Laboratory data

## Li (Im-3m)
Experimental results
plasma energy: 6.4 eV

## CoSi2 (Fm-3m, by ellipsometry and spectrophotometry, on an epitaxial film)
Experimental results
plasma energy: 5.8 eV

## NaFeAs (P4/nmm, roughly, in the basal plane, at room temperature, from a fit to optical conductivity, on a single crystal)
Experimental results
plasma energy: 1.26 eV

## VN (Fm-3m, film, 295 K)
Experimental results
plasma energy: 8.04 eV

## BaFe2As2 (I4/mmm, in the basal plane, at 300 K, from a Drude-Lorentz fit of reflectivity, on a single crystal)
Experimental results
plasma energy: 1.58 eV

## LuB12 (Fm-3m, at 20 K, by infrared reflectivity and ellipsometry, on a single crystal)
Experimental results
plasma energy: 4.9 eV

## Pd2Si (P-62m)
Experimental results
plasma energy: 2.8 eV

## WN0.98 (Fm-3m, film, 295 K)
Experimental results
plasma energy: 10.5 eV